For Pb0.8Sn0.2Te, the bandgap is around 0.2 eV.

Eg(Sr1.3Pb0.7GeSe4) = 1.65 eV.